Calcium bismuth titanate is a wide-gap material with a band gap of approximately 3.36 eV.

Another example is titanium trisulfide (TiS3), with a band gap of 1.07 eV.

BaLa2Ti3O10 has a band gap of about 3.33 eV.

The band gap of TiO2 (rutile) is 3.0 eV.

The band gap is 3.17 eV in Ti0.995Cu0.005O2, against 0.78 eV in SnZr0.58Ti0.42Se3.